Experimental results

Gd3FeGaS7 (P63, powder) was studied experimentally, and its unit cell equals c = 6.079 Å. Cu3Se2 (P-421m) was studied experimentally, and its unit cell equals a = 6.402 Å, c = 4.279 Å. Y3Si3O10F (P21/c) was studied experimentally, and its unit cell equals 12.29 Å³ per atom. GdH11C5O8 (P21/m, 100 K) was studied experimentally, and its unit cell equals 9.88 Å³ per atom. CdSb (Pbca) was studied experimentally, and its unit cell equals a = 6.471 Å, b = 8.253 Å, c = 8.526 Å, 28.46 Å³ per atom. As measured, C7H10ClN3O2 (P-1, 293 K) is found to have a unit cell of 9.83 Å³ per atom. As measured, NiSi (Pnma, powder) is found to have a unit cell of a = 5.15 Å, b = 3.35 Å, c = 5.6 Å. As measured, H8C3SCl2O (P-1, 167 K) is found to have a unit cell of 12.30 Å³ per atom. Bi2Te2.7Se0.3 (R-3m, rhombohedral tetradymite type, hexagonal setting) was studied experimentally, and its unit cell equals a = 4.362 Å, c = 30.363 Å. As measured, K6NbTlAs4 (Pnma, 293 K) is found to have a unit cell of a = 18.786 Å, b = 10.444 Å, c = 7.715 Å, 31.54 Å³ per atom. CrTe2 (P-3m1, powder, 1.6 K) was studied experimentally, and its unit cell equals a = 3.796 Å, c = 6.026 Å. SbICl8 (P41) was studied experimentally, and its unit cell equals a = 6.98 Å, c = 24.2 Å, 29.48 Å³ per atom. As measured, OsI3 (P63/mcm, powder) is found to have a unit cell of a = 6.93 Å, c = 6.26 Å. As measured, C9H5ClNO (P-1) is found to have a unit cell of 10.65 Å³ per atom. As measured, MgH9C4N3O6 (Pnna, 298 K) is found to have a unit cell of a = 8.391 Å, b = 11.831 Å, c = 8.842 Å, 9.54 Å³ per atom. As measured, Ni2Mo3O8 (P63mc, powder, 300 K) is found to have a unit cell of a = 5.757 Å, c = 9.88 Å.